{"formula": "CeCrS3 (Pnma)", "source": "measured", "unit cell": "a = 7.76 Å, b = 3.79 Å, c = 13.16 Å"}
{"formula": "SrNiGe (Pnma, orthorhombic anti-SnFCl type, Pnma setting, 300 K)", "source": "measured", "unit cell": "a = 5.727 Å, b = 4.174 Å, c = 11.4 Å"}
{"formula": "Ta3Bi4O14 (C2/c, 293 K)", "source": "measured", "unit cell": "14.08 Å³ per atom"}
{"formula": "C8H10InN5 (P-1, 150 K)", "source": "measured", "unit cell": "10.57 Å³ per atom"}
{"formula": "Cr2S3 (R-3)", "source": "measured", "unit cell": "a = 5.94 Å, c = 16.67 Å"}
{"formula": "H2SiCO3SF3 (P21/c, 100 K)", "source": "measured", "unit cell": "13.62 Å³ per atom"}
{"formula": "Zr2Co21B6 (Fm-3m)", "source": "measured", "unit cell": "a = 10.597 Å, 10.26 Å³ per atom"}
{"formula": "YCu (Pnma)", "source": "measured", "unit cell": "b = 4.525 Å"}
{"formula": "CeB6 (Pm-3m, 338 K)", "source": "measured", "unit cell": "a = 4.143 Å, 10.16 Å³ per atom"}
{"formula": "BiOBr (P4/nmm, powder)", "source": "measured", "unit cell": "a = 3.925 Å"}
{"formula": "CsPbBr1.2Cl1.8 (Pnma)", "source": "measured", "unit cell": "a = 8.05 Å, b = 11.462 Å, c = 8.05 Å"}
{"formula": "YAl3B4O12 (R32)", "source": "measured", "unit cell": "a = 9.293 Å, c = 7.236 Å, 9.02 Å³ per atom"}
{"formula": "N2H12CuC6O4 (P21/c, 123 K)", "source": "measured", "unit cell": "8.45 Å³ per atom"}
{"formula": "C13H6S12 (P-1, 150 K)", "source": "measured", "unit cell": "15.35 Å³ per atom"}
{"formula": "Ca2AlPbF9 (P-1)", "source": "measured", "unit cell": "13.34 Å³ per atom"}
{"formula": "SmTiO3 (Pnma, 290 K)", "source": "measured", "unit cell": "a = 5.671 Å, b = 7.729 Å, c = 5.465 Å"}